Gd₂SeO₂
Bandgap: 3.6 eV

Cu2.95SbSe4
Bandgap: 0.29 eV